The band gap of MoAs2 is 0 eV, as it is metallic. InSbMoO6 exhibits a band gap of about 2.9 eV. The band gap of TbMo6Se8 is 0 eV, as it is metallic. The band gap of LiMo6S8 is 0 eV, as it is metallic.